Lanthanum(III) molybdate is known to have a bandgap of 3.6 eV. LaIr2Si2 is a metal (Eg = 0 eV). Another example is lanthanum copper oxytelluride, with a bandgap of 2.31 eV. AlLa is a metallic conductor, and has no bandgap.